Erbium chromite is known to have a bandgap of 3.28 eV.

The bandgap of ZnCr₂Se₄ is approximately 1.28 eV.

The bandgap in chromium(III) bromide amounts to 1.48 eV.

Another example is chromium trichloride, with a bandgap of around 3.0 eV.

Cobalt triphosphide is a narrow-gap material. Its bandgap is around 0.43 eV.

CoNb₄Si is a metal, with no bandgap.